Take the bandgap of ZrW2O8 to be 4.0 eV. Na2W4O13 has a 3.1 eV bandgap. E_g(CsIn0.33W1.67O6) = 3.5 eV. Mg3(VO4)2 has a bandgap of 3.85 eV.